What is the bandgap of YCo2? It has none, as it is a metal.

For Ge2Y, the bandgap is zero.

YRuO3 is known to have a bandgap of 0.07 eV.

Yttrium palladium bismuthide has a bandgap of approximately 0.1 eV.

The accepted value for the bandgap of SrY2S4 is 3.1 eV.

YVO3 is a semiconductor. Its bandgap is approximately 1.7 eV.

Y3GaO6 is an insulator whose bandgap is about 5.49 eV.

YMo6Se8 has no bandgap: it is a metal.

The bandgap is 4.9 eV in BaYSi4N7, against 1.9 eV in yttrium titanium oxysulfide (Y2Ti2O5S2).